Li0.5Ag0.5GaSe2
Gap: 2.2 eV

GaS
Gap: 2.5 eV

SrGa₂Te₄
Gap: 0.93 eV

HgGa₂Se₄
Gap: 1.95 eV